| Compound | Gap (eV) |
|---|---|
| Sr2Co(BO3)2 | 3.5 |
| SrC6 | 0 |
| Sr3GeOSe4 | 3.52 |
| Sr3Ti2O7 | 3.2 |
| SrAl2O4 | 6.5 |
| SrPbO3 | 1.76 |